Laboratory data

GaSe (P63/mmc): Acceptor ionisation energy (level above the valence band top) in Zn-doped p-type GaSe with about 1e17 acceptors per cm3 by measurement -> value 180 meV
YbMnSb2 (P4/nmm, 1.5 K): Nearest-neighbour in-plane Mn-Mn exchange times spin, S*J1, fitted to spin waves of the C-type antiferromagnet (H = sum of J Si.Sj, each pair once; positive is antiferromagnetic) by measurement -> value 28 meV
C (P6/mmm, film, 5 layers, 30 K): Fermi level minus Dirac-point energy in graphene with 0.20 at.% N, about 90% of it substitutional (positive: electron doping; 0 in the undoped sample; ±10%) by measurement -> value 190 meV
SiC (R3m, 15-layer polytype, 77 K): Ionisation energy of the Al acceptor (level above the valence band top) in 15R-SiC, shallowest of the three cubic-like sites; dilute Al, about 1e18 cm-3; uncertainty about 2 meV by measurement -> value 223 meV
Sb2Te3 (R-3m, 6-layer polytype, film, 2 layers): Gap opened in the topological surface states by coupling of the top and bottom surfaces of a (0001) sheet 2 quintuple layers thick (not the gap between bulk-like bands; it shrinks with thickness and nearly vanishes at 4 quintuple layers) by measurement -> value 255 meV
SiC (P63mc, 6-layer polytype): Second thermal ionisation energy of the sulfur double donor (+/2+) in 6H-SiC, as depth below the conduction band edge; the middle of three reported levels by measurement -> value 615 meV
InP (F-43m): Increase in the Urbach width of the absorption edge of InP on doping with 3e17 S per cm3 (doped minus undoped, approximate, 150 to 300 K); the band gap itself changes minimally by measurement -> value 1.5 meV
GaAs (F-43m, 4.2 K): Photon energy of the middle one of three zero-phonon photoluminescence lines of W centres in GaAs, a weaker line assigned to an internal d-d transition between W states inside the band gap (not a level measured from a band edge) by measurement -> value 702 meV
Si (Fd-3m): Acceptor level of isolated substitutional boron in silicon (dilute limit), as energy above the valence band edge by measurement -> value 45 meV
CdTe (F-43m): Hole activation energy in As-doped CdTe, attributed to the acceptor level of As on a Te site, measured upward from the valence-band maximum (± 2 meV; dilute doping, 1e16 to 1e17 cm-3 acceptors) by measurement -> value 74 meV
Mn(BiTe2)2 (R-3m, film, 3 layers, 8 K): Band gap at the Dirac point of a three-septuple-layer MnBi2Te4 film in its magnetically ordered state at 8 K, from the peak splitting of the zone-centre photoemission spectrum (uncertainty 15 meV) by measurement -> value 71 meV
Cr2FeS4 (Fd-3m, polycrystal): Activation energy E of electrical resistance, R = R0 exp(E/kT), in the paramagnetic state with 4% of the Fe missing (nominal Fe0.96Cr2S4); it rises with Fe deficiency by measurement -> value 52 meV
Ba3Cr2O8 (R-3m): Antiferromagnetic exchange constant within the Cr5+ dimers (positive = antiferromagnetic) from susceptibility, with 97% of the Ba replaced by Sr (Ba0.1Sr2.9Cr2O8): 5.04 meV, against earlier values of 2.17 meV for Ba3Cr2O8 and 5.34 meV for Sr3Cr2O8; the change with Sr content is not linear by measurement -> value 5.04 meV
CdTe (F-43m): Ionisation energy of the acceptor formed by Ag on the Cd site in CdTe (height of its level above the valence band maximum, dilute doping) by measurement -> value 107.85 meV
PdSe2 (Pbca): Activation energy of the acceptor level assigned to Ir on the Pd site, measured upward from the valence band maximum, in crystals with about 3-10 ppm Ir; upper end of the 59-71 meV range from Arrhenius fits of resistivity and Hall data at 180-300 K by measurement -> value 71 meV
GaN (P63mc, film): Binding energy of a hole at the isoelectronic phosphorus trap (P on the N site) in P-implanted GaN, that is, the depth of the level above the valence band edge. Approximate, from thermal quenching of the P-bound exciton emission after a 30 s anneal (168 meV after 20 s) by measurement -> value 180 meV
KBr (Fm-3m, film, 0.33 nm, 295 K): Work function of a one-monolayer cubic KBr(001) film supported on graphene/Ir(111), minus that of the bare graphene/Ir(111) support (4.71 against 4.56 eV); positive means the film raises it by measurement -> value 150 meV
PbSe (Fm-3m, film, 295 K): Increase of the room-temperature band gap over that of PbSe when 17% of the Pb is replaced by Ge (alloy minus PbSe, both annealed films) by measurement -> value 55 meV
Al2GaN3 (P63mc, film, 295 K): Decrease (redshift, given as a positive number) of the room-temperature absorption edge (E perpendicular to c) of wurtzite Al0.7Ga0.3N when the Si concentration rises from 5.2e18 to 1.5e19 cm-3 by measurement -> value 40 meV
AlSb (F-43m): Ionisation energy of the dilute Se donor in AlSb (Se normally sits on the Sb site, not Al), as depth below the conduction-band minimum, for the light-induced metastable donor state rather than the DX ground state; approximate, from the measured 1s to 2p± infrared line plus a calculated 3.2 meV binding of the 2p± state by measurement -> value 140 meV
Pb0.83Ge0.17Se (Fm-3m, rocksalt, 300 K): gap difference Eg(Pb0.83Ge0.17Se) - Eg(PbSe), both annealed films; not an absolute gap by measurement -> value 55 meV
Sr3Ir2O7 (Ccce, film, 295 K): Room-temperature optical gap (the value itself, not a shift) of a film under biaxial, not uniaxial, tensile epitaxial strain of +0.23% in the IrO2 planes (positive is tensile); approximate, extrapolated from absorption above 0.2 eV, with no unstrained sample measured alongside by measurement -> value 60 meV
Mn(BiTe2)2 (R-3m, film, 5 layers, 8 K): Band gap at the Dirac point of a five-septuple-layer MnBi2Te4 film in its magnetically ordered state at 8 K, from a massive-Dirac (hyperbolic) fit of the bands (uncertainty 15 meV) by measurement -> value 84 meV
InSb (F-43m): Ionisation energy of the shallow Ge acceptor in InSb (acceptor level above the valence-band top) by measurement -> value 9 meV
C (P6/mmm, film, 5 layers, 30 K): Fermi level minus Dirac-point energy in graphene with 1.1 at.% N, about 90% of it substitutional (positive: electron doping; 0 in the undoped sample; ±10%) by measurement -> value 490 meV
Si (Fd-3m): Energy of the on-centre (tetrahedral) configuration of dilute, neutral substitutional N in silicon above its <111> off-centre ground state (positive means the off-centre site is more stable) by measurement -> value 73 meV
FeSe (Cmme, film, 30 K): Nematic splitting of the Fe dxz/dyz bands at the M point (not a band gap) in FeSe at 30 K under about 1% biaxial compression in the (001) plane, approximate. It grows to more than 70 meV in a film under biaxial tension on SrTiO3. FeSe stays a semimetal, with no band gap, under both strains by measurement -> value 45 meV
In2O3 (Ia-3): Rise of the dipole-allowed optical absorption onset over that of pure In2O3 when 8% of the In is replaced by Ga (positive is a blueshift) by measurement -> value 110 meV
MnBi (P63/mmc, 5 K): Heisenberg exchange constant J2 in ferromagnetic MnBi between second Mn neighbours, within one Mn plane (6 neighbours, 4.283 A); H = sum over pairs of J Si.Sj, negative favours parallel spins by measurement -> value -0.61 meV
Al2GaN3 (P63mc, film): Binding energy, from thermal quenching of the 4.13 eV donor-acceptor luminescence, of the donor attributed (not conclusively) to oxygen on the N site in Al0.67Ga0.33N with about 8e18 cm-3 O (positive = depth below the conduction band edge) by measurement -> value 93 meV
Cu2O (Pn-3m, film): Depth of the donor level below the conduction band in n-type In-doped Cu2O films (positive = below the band edge), from thermally activated conduction; highest value of the reported range 620.2-713.8 meV; In content not given in the abstract by measurement -> value 713.8 meV
GaSb (F-43m): Approximate depth below the conduction band of a deep trap level found in Se-doped GaSb (a minority trap, not the ordinary shallow Se donor) by measurement -> value 140 meV